Measured properties

PrFe0.67Ru0.33AsO (P4/nmm, tetragonal ZrCuSiAs type, 300 K) by measurement -> unit cell a = 4.012 Å, c = 8.528 Å
ReAg2Cl6 (R-3, 293 K) by measurement -> unit cell a = 6.573 Å, c = 16.731 Å, 23.19 Å³ per atom
Rb2NaAlF6 (Fm-3m) by measurement -> unit cell a = 8.309 Å
C8H4N (P-1, 293 K) by measurement -> unit cell 10.40 Å³ per atom
Bi2Ti2O7 (Fd-3m, powder, 295 K) by measurement -> unit cell a = 10.38 Å
CuC4N10H10Cl2 (P-1, 295 K) by measurement -> unit cell 10.47 Å³ per atom
PuMoC2 (Pnma) by measurement -> unit cell a = 5.614 Å, b = 3.218 Å, c = 10.887 Å
Ba4Ta2O9 (P21/c) by measurement -> unit cell 17.30 Å³ per atom